Band gap
- UAsTe: 0 eV
- Li0.2Na0.8AsSe2: 1.57 eV
- GaAs0.5Sb0.5: 0.81 eV
- CdSiAs2: 1.55 eV